NaBrO3 has a band gap of 4.85 eV. What is the band gap of CuAlBrCl3? It is 4.39 eV.